Na2FeH4C5(N2O)3
Bandgap: 2.45 eV

C26H16
Bandgap: 1.4 eV